Eg(Bi2TeSe2) = 0.25 eV.

Another example is CdTl2Se4, with a band gap of 0.84 eV.